The accepted value for the band gap of AuIn5Te8 is around 0.77 eV.

What is the band gap of BeAu? It has none, as it is a metal.